Laboratory data

[measured] SrPtAs (P63/mmc, calorimetric): Debye temperature = 241 K
[measured] HfZn2 (Fd-3m, calorimetric): Debye temperature = 289 K